K₃Cu₃Th₂S₇ is a semiconductor whose energy gap is 2.49 eV.

How wide is the energy gap in potassium calcium niobate (KCa₂Nb₃O₁₀)? It's 3.5 eV.

The conduction band of K₂Ag₂Sn₂S₆ lies 2.43 eV above its valence band.

K0.8Fe1.6Se2 is known to have an energy gap of 0.5 eV.

The accepted value for the energy gap of Na0.35K0.65AsSe2 is around 2.01 eV.

With an energy gap of 3.6 eV, K₂La₂Ti₃O₁₀ is a wide-gap material.

For KTiNbO₅, the energy gap is 3.6 eV.

Consider K₂ZnTe₂, which has an energy gap of 3.0 eV.

Elemental potassium (K) is metallic, so its energy gap is 0 eV.

The energy gap in KGd(WO₄)₂ amounts to 4.3 eV.